Another example is C28H20F4N6, with a forbidden gap of approximately 0.81 eV. The conduction band of RbCdCO3F lies around 5.35 eV above its valence band. LuNiBC is a metallic conductor, and has no forbidden gap. How wide is the forbidden gap in Na2FeH4C5(N2O)3? It's about 2.45 eV. K2HC3N3O3's forbidden gap is approximately 4.94 eV. Niobium carbide (NbC) has no forbidden gap: it is a metal. K2PdC2 is known to have a forbidden gap of 2.55 eV. C8H6Cl2N2 is a wide-gap material with a forbidden gap of about 3.8 eV. CsBiC4 is metallic, so its forbidden gap is 0 eV. Dicerium tricarbide (Ce2C3) is a metal, with no forbidden gap.